Laboratory data

[measured] CdS (P63mc, film, hexagonal wurtzite, UV-visible absorption): band gap = 2.4 eV
[measured] Te (P3121, at 10 K, by optical absorption, on a single crystal): band gap = 0.3 eV
[measured] Hg2GeSe4 (I-4, powder, UV-vis diffuse reflectance): band gap = 1.2 eV
[measured] SrCrO4 (P21/c, powder, UV-visible diffuse reflectance): band gap = 2.4 eV
[measured] Ba2YGaTe5 (Cmc21, powder, diffuse reflectance): band gap = 1.1 eV
[measured] Ba3Zr2S7 (P42/mnm, photoluminescence peak, 295 K): band gap = 1.3 eV
[measured] Ba3Sn0.87Bi2.13Se8 (Pnma, orthorhombic Sr3GeSb2Se8-type, UV-vis diffuse reflectance, 298 K): band gap = 0.8 eV
[measured] Ti0.99Cu0.01O2 (I41/amd, diffuse reflectance): band gap = 3.1 eV